Band gap
- Sr2GaSbO6: 3.83 eV
- Al0.4Ga0.6Sb: 1.16 eV